Sr2Si5N8
Band-gap energy: 4.68 eV

Zn2NBr
Band-gap energy: 3.28 eV

SrLiAl3N4
Band-gap energy: 4.7 eV

Ti4AlN3
Band-gap energy: 0 eV

Ca6As1.01Sb0.99N2
Band-gap energy: 1.5 eV

manganese silicon nitride (MnSiN2)
Band-gap energy: 3.5 eV

Bi2O2NCN
Band-gap energy: 1.8 eV

Li0.8Zn0.2Ge1.8Ga0.2N3
Band-gap energy: 3.54 eV

zinc germanium dinitride
Band-gap energy: 3.3 eV

NaBi3O4Cl2
Band-gap energy: 3.04 eV